Lu0.5Nd0.5VO4 has a 3.65 eV band gap.

Lu0.5Tm0.5VO4 is a wide-gap material. Its band gap is 3.66 eV.

NdVO₄ (zircon) is a wide-gap material. Its band gap is around 3.72 eV.

The accepted value for the band gap of VS₄ is approximately 1.0 eV.

For VH0.5, the band gap is zero.

With a band gap of 3.14 eV, Pb₂V₃Se₅O₁₈ is a wide-gap material.